composition	unit cell (lab-measured)
MgO (Fm-3m, powder, rock salt)	a = 4.213 Å
V0.9375Co0.0625 (Im-3m)	a = 3.007 Å